| Crystal | Eg (eV) |
|---|---|
| HfS0.4Se1.6 | 1.35 |
| KYGeS4 | 3.15 |
| SrLaCuS3 | 1.86 |
| CdSnSCl2 | 2.87 |